$E_g$(SnZr0.58Ti0.42Se3) = 0.78 eV. Ba3Sn0.87Bi2.13Se8 is a semiconductor. Its bandgap is about 0.79 eV. AgGa0.5In0.5Se2 possesses a bandgap of approximately 1.4 eV. NaAsSe₂ is known to have a bandgap of 1.87 eV.